Experimental results

[experimental] MnV2O6 (C2/m, of the Mn moments, from magnetisation measurements, on a polycrystal, for Mn): Néel temperature = 20 K
[experimental] TbAsO4 (I41/amd, by optical absorption spectroscopy, on a single crystal): Néel temperature = 1.48 K
[experimental] HoCoO3 (Pnma, of the Ho moments, by neutron diffraction, on a polycrystal, for Ho): Néel temperature = 3 K
[experimental] NdFeAsO (P4/nmm, of the Fe moments, after a change from tetragonal to orthorhombic, from the heat capacity, on a polycrystal, for Fe): Néel temperature = 141 K
[experimental] CuI2O6 (P21, by magnetic susceptibility, on a powder): Néel temperature = 8 K
[experimental] BaMo(PO4)2 (C2/m, by neutron diffraction, on a powder): Néel temperature = 21.2 K
[experimental] HoIr2Si2 (I4/mmm, of the Ho moments, by heat capacity and magnetisation, on a single crystal, for Ho): Néel temperature = 22 K
[experimental] TbGePt (Pnma): Néel temperature = 15 K
[experimental] FeVO4 (P-1, of the Fe moments, by heat capacity and magnetic susceptibility, on a polycrystal, for Fe): Néel temperature = 22 K
[experimental] Cu2H3ClO3 (P21/c, the upper of two magnetic transitions, from the specific heat): Néel temperature = 18.1 K
[experimental] NaCu2O2 (Pnma, by magnetic susceptibility, on a single crystal): Néel temperature = 11.5 K
[experimental] EuPdSn (Pnma, by neutron diffraction): Néel temperature = 15.5 K
[experimental] Na2Mn3Cl8 (R-3m, by neutron diffraction and magnetic measurements, on a powder): Néel temperature = 1.6 K
[experimental] EuCu2Sb2 (P4/nmm, of the Eu moments, by Mössbauer spectroscopy, for Eu): Néel temperature = 5.1 K
[experimental] DyNi2P2 (I4/mmm, give or take 0.4, of the Dy moments, by neutron diffraction, on a powder, for Dy): Néel temperature = 5 K
[experimental] HoGeAu (P63mc, from the magnetisation, on a single crystal): Néel temperature = 4.9 K
[experimental] Fe2PO5 (Pnma): Néel temperature = 250 K
[experimental] HoCrO3 (Pnma, roughly, of the Cr moments, by specific heat, on a polycrystal, for Cr): Néel temperature = 142 K
[experimental] FeTi2S4 (C2/m, roughly, of the Fe moments, from the peak of the magnetisation, on a polycrystal, for Fe): Néel temperature = 140 K
[experimental] Gd2SO2 (P-3m1, from the specific heat's peak, on a polycrystal): Néel temperature = 5.5 K
[experimental] SrTiCu4P4O17 (P4212, roughly, by heat capacity, on a polycrystal): Néel temperature = 6.2 K
[experimental] UAu2Si2 (I4/mmm, roughly, of an uncompensated antiferromagnetic order, by neutron diffraction, on a single crystal): Néel temperature = 20 K
[experimental] NiV2O6 (P-1): Néel temperature = 16.4 K
[experimental] GdSi (Pnma, roughly, the upper of two close transitions, by magnetisation measurements, on a single crystal): Néel temperature = 54.3 K